| Compound | Bandgap (eV) |
|---|---|
| nickel orthotellurate | 2.6 |
| Ba3Sc2Cu2S2O5 | 3.27 |